Tm2S3 is known to have a band gap of 2.43 eV. Another example is Tl4PbTe3, with a band gap of 0.19 eV.